LaZnAsO and YFeO3 have bandgaps of 1.5 and 2.6 eV, respectively. How wide is the bandgap in Bi4O5I2? It's 2.18 eV. With a bandgap of around 3.14 eV, NdCuO2 is a wide-gap material.